Task: give the experimental result for NdMnSbO (P4/nmm, roughly, a transferred field at the ¹²¹Sb nucleus, at 4.2 K, by Mössbauer spectroscopy, on a powder, for Sb).
Answer: hyperfine field 8 T

Q: What hyperfine field has been measured for C2Fe5 (C2/c, the largest of three iron sites, extrapolated to 0 K, by Mössbauer spectroscopy, on a powder, for Fe)?
A: 26 T.

Task: give the experimental result for ZnFe2O4 (Fd-3m, at 4.2 K, for Fe).
Answer: hyperfine field 50 T

Q: What hyperfine field has been measured for EuZn2Sb2 (P-3m1, for Eu)?
A: 28 T.